Consider LaNb₃O₉, which has a band gap of approximately 3.22 eV.

Consider yttrium oxyorthosilicate (Y₂SiO₅), which has a band gap of 6.69 eV.

What is the band gap of CeTi₂O₆? It is around 2.7 eV.

The conduction band of La₂O₂SO₄ lies around 5.3 eV above its valence band.

TmV₂BiO₈ possesses a band gap of about 2.61 eV.

La₃NbO₇ is a wide-gap material with a band gap of 3.9 eV.